The conduction band of KBr lies about 7.4 eV above its valence band.

The conduction band of KCuCe2S6 lies about 1.8 eV above its valence band.

Na0.2K0.8AsSe2 (E_g = 2.07 eV) is a semiconductor.

For K7TaAs4, E_g = 1.8 eV.

K2SbF2Cl3 has a 4.01 eV band gap.

The band gap is 4.02 eV in KIO3, against 1.83 eV in K2PdCl4.

The band gap is 4.88 eV in KH3(SeO3)2, against 2.05 eV in KAl0.33Te1.67O6.

KBiFe2O5 is a semiconductor. Its band gap is approximately 1.6 eV.